## GdFe3 (R-3m, 2 K)
Experimental results
saturation moment per atom: 0.4025 μB

## GdNi2.7Co0.3 (R-3m, 2 K)
Experimental results
saturation moment per atom: 1.552 μB

## CoFe2O4 (Fd-3m, nanostructure, cubic spinel, 4 K)
Experimental results
saturation moment per atom: 0.48 μB

## UCoSn (P-62m)
Experimental results
saturation moment per atom: 0.4033 μB

## CrTe (P63/mmc, 10 K)
Experimental results
saturation moment per atom: 1.065 μB

## MnPd5P (P4/mmm, powder, anti-CeCoIn5-type tetragonal, 2 K)
Experimental results
saturation moment per atom: 0.5714 μB

## Ca2NiOsO6 (P21/c, powder, 5 K)
Experimental results
saturation moment per atom: 0.048 μB

## Y2MnNiO6 (P21/c, polycrystal, 5 K)
Experimental results
saturation moment per atom: 0.497 μB

## Mn2PtIn (I-4m2, inverse tetragonal Heusler, 1.8 K)
Experimental results
saturation moment per atom: 0.4 μB

## USbTe (P4/nmm, 5 K)
Experimental results
saturation moment per atom: 0.64 μB

## EuCu2As2 (I4/mmm, ThCr2Si2-type body-centred tetragonal)
Experimental results
saturation moment per atom: 1.39 μB

## Mn2.765Fe0.235O4 (I41/amd, 10 K)
Experimental results
saturation moment per atom: 0.1429 μB

## MnSn0.166667Zn0.166667C0.333333 (Pm-3m, 1.8 K)
Experimental results
saturation moment per atom: 0.192 μB

## Ni0.2Mn0.8Al (Pm-3m, 4 K)
Experimental results
saturation moment per atom: 0.62 μB

## NdZnPO (R-3m, trigonal rhombohedral bilayer triangular lattice)
Experimental results
saturation moment per atom: 0.42 μB

## Ba2FeReO6 (I4/mmm)
Experimental results
saturation moment per atom: 0.3 μB

## Fe3O4 (Fd-3m, nanostructure, 5 K)
Experimental results
saturation moment per atom: 0.5306 μB

## MnNiCuSb (F-43m, powder, LiMgPdSb-type cubic Heusler, 5 K)
Experimental results
saturation moment per atom: 0.9625 μB

## Al(FeB)2 (Cmmm, 2 K)
Experimental results
saturation moment per atom: 0.48 μB

## EuRu2As2 (I4/mmm, polycrystal, 2 K)
Experimental results
saturation moment per atom: 1.352 μB

## Eu(AlSi)2 (P-3m1, 2 K)
Experimental results
saturation moment per atom: 1.4 μB

## Zn0.07Fe2.93O4 (Fd-3m, nanostructure, 5 K)
Experimental results
saturation moment per atom: 0.6414 μB

## Ni0.928Cr0.072 (Fm-3m, 5 K)
Experimental results
saturation moment per atom: 0.2408 μB

## CoFeCrGa (F-43m, quaternary Heusler, LiMgPdSn type with DO3 disorder, 8 K)
Experimental results
saturation moment per atom: 0.525 μB

## ErCo3B2 (P6/mmm)
Experimental results
saturation moment per atom: 1.483 μB

## MnGeCoNi (Fm-3m, 5 K)
Experimental results
saturation moment per atom: 1.025 μB

## VI3 (R-3)
Experimental results
saturation moment per atom: 0.3 μB

## Mn0.7Fe0.3NiSi (Pnma, 5 K)
Experimental results
saturation moment per atom: 0.7502 μB

## La2Ni7 (P63/mmc, polycrystal, 5 K)
Experimental results
saturation moment per atom: 0.06778 μB

## Co2FeSn (Fm-3m, film, 5 K)
Experimental results
saturation moment per atom: 1.295 μB

## YTiO3 (Pnma, film, 57 nm, (100) face, 5 K)
Experimental results
saturation moment per atom: 0.14 μB

## MnGaGe (P4/nmm, 4.2 K)
Experimental results
saturation moment per atom: 0.5533 μB